The bandgap is 2.11 eV for Cu0.735Ga0.71Ge0.285S2, 2.48 eV for NaInS0.5Se1.5, 2.49 eV for K₃Cu₃Th₂S₇, 1.34 eV for Cu0.8Ag0.2In5S8, 1.4 eV for Cu₂Tl₂SnS₄ and 1.9 eV for BaMnSnS₄.